Some typical values of the band gap are 3.84 eV for Sr2TaInO6 and 0 eV for SnTa3.